| Compound | Gap (eV) |
|---|---|
| ThSeO | 1.65 |
| copper antimony diselenide | 1.1 |
| CsPbPSe₄ | 2.08 |
| AgAlSnSe₄ | 1.85 |
| manganese selenogallate | 2.5 |
| K₂EuGeSe₅ | 1.84 |
| Cu2.09Zn1.06Ge0.95Se4 | 1.31 |
| PrMo₆Se₈ | 0 |
| Cs₂MnP₂Se₆ | 2.19 |
| Na₂GeSe₃ | 2.6 |